Ba₂YInSe₅ has a wider bandgap (2.31 eV) than CsCu₅Se₃ (1.4 eV).

Nb₂Se₃ is a metal ($E_g$ = 0 eV).

CuGaS1.5Se0.5 has a 2.29 eV bandgap.

For CdGa₂Se₄, $E_g$ = 2.43 eV.

The bandgap in Ga0.995B0.005Se amounts to about 1.96 eV.

It takes 1.3 eV to lift an electron across the bandgap of NaSbSe₂.

Going from GeS0.63Se0.37 to EuCu₂SnSe₄, the bandgap rises from 1.42 eV to 1.55 eV.

Take the bandgap of MoSe₂ to be 1.1 eV.